It takes 2.04 eV to lift an electron across the bandgap of Cs2MgGe3Se8. BaBiSe3 is a semiconductor with a bandgap of approximately 0.9 eV. Eg(Pr4Se3O4) = 1.87 eV. Molybdenum(IV) selenide is characterized by a bandgap of 1.1 eV. TmMo6Se8 is metallic, so its bandgap is 0 eV. K2EuGeSe5 has a bandgap of 1.84 eV. For hafnium(IV) selenide (HfSe2), Eg = 1.13 eV. For HfS0.4Se1.6, the bandgap is 1.35 eV. CdIn2Se2S2 is a semiconductor. Its bandgap is around 1.95 eV. The valence and conduction bands of Se (hexagonal) are separated by 1.8 eV.